bismuth thioiodide
Gap: 1.63 eV

CdGa2S2Se2
Gap: 2.67 eV

GeS0.39Se0.61
Gap: 1.33 eV

Li2PbSiS4
Gap: 2.51 eV

Cu3GdS3
Gap: 1.62 eV

cerium monosulfide (CeS)
Gap: 0 eV